For Au5Ba, the bandgap is zero. Cesium auride's bandgap is 2.5 eV. The bandgap of Zr3Au is 0 eV, as it is metallic. K2Au2SnS4 has a bandgap of 2.78 eV. AuTl is a metallic conductor, and has no bandgap. The valence and conduction bands of Rb2Au2I6 are separated by 1.11 eV.